Lu0.5Nd0.5VO4's band gap is 3.65 eV. The conduction band of NdZnAsO lies about 1.9 eV above its valence band. What is the band gap of NdNiO3? It is around 0.2 eV. CsNdTa2O7 exhibits a band gap of around 4.4 eV. Another example is NdInO3, with a band gap of 4.13 eV. NdGa2 has no band gap: it is a metal. NdCuO2 is a wide-gap material with a band gap of 3.14 eV. The accepted value for the band gap of Nd2Sn2O7 is 3.5 eV. The valence and conduction bands of Nd2O3 are separated by 4.6 eV. Take the band gap of NdTe2 to be 0.48 eV.